Band gap
- BiOBr: 2.75 eV
- Cs3(Sb0.43Bi0.57)2Br9: 2.11 eV
- BiMnVO5: 1.8 eV
- Rh3Bi14: 0 eV
- Nb3Bi: 0 eV
- Bi2Pb: 0 eV
- Bi0.3Sb1.7Te3: 0.2 eV
- BiPd2: 0 eV
- Li3Bi: 0.7 eV
- Bi2MoO6: 2.7 eV